NbO₂F is a wide-gap material. Its band gap is 3.2 eV. NbTe₄ is a metal (Eg = 0 eV).